For Pb2WO5 (C2/m), E_g = 3.9 eV. With a band gap of 7.21 eV, Sr2Mg(BO3)2 is an insulator. The accepted value for the band gap of Y3Ga5O12 is 6.6 eV. KOs2O6 has no band gap: it is a metal. For AgSbO3 (ilmenite), the band gap is 2.4 eV. Another example is TiOCl, with a band gap of 1.8 eV.